Q: What unit cell has been measured for BaAu2Sb2 (P21/m)?
A: b = 4.783 Å.